It takes 1.9 eV to lift an electron across the band gap of zinc iron oxide.

Lead bismuth oxybromide has a band gap of around 2.47 eV.

For CsTe2O6, E_g = 1.36 eV.

Consider lead bismuth niobate, which has a band gap of 2.88 eV.

Going from Ba2Sb2O2S3 to praseodymium sesquioxide (Pr2O3), the band gap rises from 2.78 eV to 3.8 eV.

CrFeO3 is characterized by a band gap of approximately 1.67 eV.

What is the band gap of C4H8N2O3? It is 4.95 eV.

How wide is the band gap in YGG? It's about 6.6 eV.

It takes approximately 4.28 eV to lift an electron across the band gap of Ba2InO3F.